Experimental results

In the laboratory, MgO (Fm-3m, (100) face, load 5.88 N) shows a Knoop hardness of 6.79 GPa. According to lab measurements, ThO2 (Fm-3m, load 0.98 N) has a Knoop hardness of 9.27 GPa. In the laboratory, Si3N4 (P31c, (11-20) face, load 0.98 N) shows a Knoop hardness of 34.1 GPa. In the laboratory, La3Ga5.5Ta0.5O14 (P321, (11-20) face, load 0.49 N) shows a Knoop hardness of 7.45 GPa.